RuS1.96 has a wider bandgap (1.38 eV) than Bi2Te1.6S1.4 (0.2 eV). Lu2S3 is a wide-gap material with a bandgap of 3.18 eV. RhAsS has a bandgap of 1.2 eV.